Experimental results

compound, source, unit cell
"Pr2Sn2O7 (Fd-3m, powder, cubic pyrochlore, 300 K)", measured, a = 10.607 Å
CdI2 (P3m1), measured, "a = 4.24 Å, c = 68.35 Å, 35.47 Å³ per atom"